Some typical values of the forbidden gap are 1.78 eV for Cu₃YS₃, 6.69 eV for Y₂SiO₅, 0 eV for YRu₂B₂C and 0.16 eV for YPtSb.